Titanium disilicide is a metallic conductor, and has no band gap.

E_g(zirconium(IV) silicate) = 6.5 eV.